| Crystal | Band gap (eV) |
|---|---|
| Ca6As1.01Sb0.99N2 | 1.5 |
| CaHg3 | 0 |
| CaBi2 | 0 |
| Ca2CdP2 | 1.98 |
| CaSe | 3.85 |
| Ca5Sb2(NH)2 | 1.88 |